Eg(RuSi0.5Ge0.5) = 0.2 eV. Consider Si4P4Ru, which has a gap of 1.9 eV.